SrCd2P2 is a semiconductor. Its band gap is around 1.29 eV. Hg0.8Cd0.2Te is known to have a band gap of 0.17 eV. The band gap of CaPd2Ge2 is 0 eV, as it is metallic. The band gap is 4.3 eV in calcium pyroniobate (Ca2Nb2O7), against 1.17 eV in Ba0.928Ca0.072Si2. With a band gap of about 2.01 eV, Ca5As2(NH)2 is a semiconductor.